NaEr(MoO₄)₂ exhibits an energy gap of 3.69 eV. Na₂Nb₄O₁₁ is a wide-gap material with an energy gap of around 3.6 eV. E_g(NaF) = 11.5 eV. For Na₂SrSnS₄, the energy gap is 3.12 eV.